ditellurium iodide (Te2I)
Gap: 0.69 eV

Cu2I2Se6
Gap: 1.95 eV

zinc iodate (Zn(IO3)2)
Gap: 3.9 eV

rhodium triiodide
Gap: 1.2 eV

elemental iodine (I)
Gap: 1.3 eV

Tl4CdI6
Gap: 2.8 eV